YFe2Ge2 is a metal, with no band gap. What is the band gap of Nb2GeC? It has none, as it is a metal. The conduction band of Cu2ZnSn0.1Ge0.9S4 lies 2.2 eV above its valence band. Eg(Ge(SeO3)2) = 5.27 eV. CeNiGe2 has a band gap of 0 eV. It is a metal. Consider Cu2GeS2.4Se0.6, which has a band gap of 1.57 eV.